Table 9. Forbidden gap of some solids
Material	$E_g$ (eV)
BaFe₂Al₉	0
Ba₃S(GeOS₃)	3.63
BaTiS₃	0.3
Ba₅In₄Te₄S₇	2.13